Table 7. Forbidden gap of some solids
Material	Eg (eV)
AgMo6S8	0
Cd2GaAgS4	2.28
silver chromium diselenide	0.5
Ag2ZnGeS4	2.5